Some typical values of the band gap are 3.12 eV for Ba2SrSc2Cu2S2O5 and 2.5 eV for CdYb2S4.